SrCo₂Al₉ is a metal, with no band gap.

For AgAlGeSe₄, the band gap is 2.02 eV.

Eg(Ca₅Al₂Sb₆) = 0.5 eV.

Cu₉Al₄ is metallic, so its band gap is 0 eV.

The band gap in aluminium telluride (Al₂Te₃) amounts to around 2.5 eV.

The valence and conduction bands of Ca₃AlSb₃ are separated by around 0.65 eV.